compound	electron mobility (experimental) [cm²/(V s)]
CoSb3 (Im-3, 9.7e+18 carriers per cm³, Hall, 295 K)	84